GaV4Se8
Gap: 0.17 eV

Ga0.917In0.083As0.079Sb0.921
Gap: 0.62 eV